| Material | $E_g$ (eV) |
|---|---|
| Hg2Ta2O7 | 1.8 |
| CoTa2 | 0 |
| LiNb0.3Ta0.7O3 | 4.09 |
| tantalum dioxide fluoride (TaO2F) | 4.1 |
| KTaO3 (perovskite) | 3.57 |
| tantalum monophosphide | 0 |
| barium metatantalate | 4.1 |
| La3TaO7 | 4.6 |
| tantalum(IV) selenide (TaSe2) | 0 |
| Ta5Ge3 | 0 |